HgEuSnS4
Gap: 2.14 eV

EuAgSeF
Gap: 2.11 eV